The band gap is 3.36 eV for CBTi, 0 eV for calcium metal (Ca), 8.3 eV for calcium diphosphate, 7.0 eV for calcia, 1.5 eV for Ca6As1.01Sb0.99N2, 1.1 eV for Ca6Sb0.94Bi1.06N2, 1.9 eV for CaZn2N2, 0.26 eV for calcium magnesium silicide (CaMgSi), 3.55 eV for tricalcium divanadate (Ca3V2O8) and 0.26 eV for Ca(ZnSb)2.